Ba2Mg(BO2)6
Band gap: 6.97 eV

Na2MgPb
Band gap: 0 eV

Mg3As2
Band gap: 2.6 eV

Ca0.999Eu0.001MgSi2O6
Band gap: 7.9 eV